Experiment gives Ag4TeN2O6 (P213) a unit cell of a = 8.627 Å, 12.35 Å³ per atom.
Experiment gives La15B14C19 (P21/c) a unit cell of 15.55 Å³ per atom.
Experiment gives CaAuAl (Pnma) a unit cell of a = 7.282 Å, b = 4.503 Å, c = 7.789 Å.
Experiment gives CuH6C4N8 (P21/c, 298 K) a unit cell of 11.93 Å³ per atom.